formula, source, Curie-Weiss temperature [K]
"NiWO4 (P2/c, along b, by magnetic susceptibility, on a single crystal)", measured, -85
"NaFeF3 (Pnma, from the magnetic susceptibility, on a powder)", measured, -124
"MnGa2Se4 (I-4, give or take 2, by magnetic susceptibility, on a powder)", measured, -23
"Ba3Cr2O8 (R-3m, by magnetic susceptibility, on a polycrystal)", measured, -6.6
"MnF2 (P42/mnm, fitted from 200 to 300 K, from the magnetic susceptibility)", measured, -97
"Cs3Fe2Br9 (P63/mmc, fitted from 50 to 300 K, by magnetic susceptibility)", measured, -36.1
"Ce2PdIn8 (P4/mmm, in the basal plane, for a field along a, fitted above 50 K, from the magnetic susceptibility, on a single crystal)", measured, -90
"DyPdBi (F-43m, from the magnetic susceptibility, on a single crystal)", measured, -14.3
"Eu2In (Pnma, from the magnetic susceptibility, on a polycrystal)", measured, 48
Gd2O3 (Ia-3), measured, -17
"Cu2P2O7 (C2/c, from the magnetic susceptibility, on a powder)", measured, -61
"PrAgSb2 (P4/nmm, in the basal plane, from the magnetic susceptibility, on a single crystal)", measured, 6.3
"GdInRh (P-62m, by magnetic susceptibility, on a polycrystal)", measured, 24.3
"Ag2FeKO8V2 (P-3, roughly, from the magnetic susceptibility, on a powder)", measured, -20
"TbPtIn (P-62m, give or take 4.6, from the magnetic susceptibility, on a single crystal)", measured, 34.7
"Nb3CrS6 (P6322, in the basal plane, above 160 K, by magnetometry, on a single crystal)", measured, 127
"CaCr2O4 (Pmmn, from a Curie–Weiss fit, on a single crystal)", measured, -564
"LiFeW2O8 (C2/c, from the magnetic susceptibility, on a polycrystal)", measured, -69.5
"Cr2CuSe4 (Fd-3m, for Cr)", measured, 465
"EuCr2As2 (I4/mmm, along c, from the magnetic susceptibility, on a single crystal, for Eu)", measured, 22
"EuCo2P2 (I4/mmm, in the basal plane, by magnetic susceptibility, on a single crystal, for Eu)", measured, 23
"NaCrO2 (R-3m, roughly, from the magnetic susceptibility)", measured, -290
MnPSe3 (R-3), measured, -201
"PrAgSb2 (P4/nmm, along c, from the magnetic susceptibility, on a single crystal)", measured, -48.5
"Ho2CoGa8 (P4/mmm, along a, with the field along a, from the magnetic susceptibility, on a single crystal, for Ho)", measured, -18.6
"FeAgO2 (P63/mmc, from the magnetic susceptibility, on a powder)", measured, -122
Cr3S4 (C2/m), measured, -547
"Ce2PdGa12 (P4/nbm, along c, from the susceptibility above 100 K, on a single crystal)", measured, 18.2
"Ba3Fe3O14Si2Ta (P321, from the magnetic susceptibility)", measured, -160
"FeSc2S4 (Fd-3m, from the magnetic susceptibility, on a polycrystal)", measured, -45.1
Sr2CuTeO6 (I4/m), measured, -80